Table 5. Band gap of some solids
Material	Eg (eV)
CuCrSnSe4	0.5
chromium disilicide	0.35
praseodymium chromite (PrCrO3)	3.2
CeCrB4	0
chromium monosilicide	0
silver chromium diselenide	0.5
CrFeO3	1.67
Co2CrAl	0
Cr5B3	0
bismuth iron chromium oxide (Bi2FeCrO6)	1.5